Thallium indium telluride is a semiconductor whose band gap is 0.86 eV. UTl₃ is a metallic conductor, and has no band gap. Tl₂Hg₃Se₄ is known to have a band gap of 1.57 eV. Tl₂CdGeSe₄ is characterized by a band gap of 1.71 eV. Tl₄SiSe₄ is characterized by a band gap of 1.7 eV. Tl₂Mo₆Se₆ is metallic, so its band gap is 0 eV. It takes 1.96 eV to lift an electron across the band gap of Cs₂AgTlCl₆. Tl₅Te₃ is metallic, so its band gap is 0 eV. What is the band gap of Bi₆Tl₃? It has none, as it is a metal. Tl₂TeBr₆ is known to have a band gap of about 2.06 eV.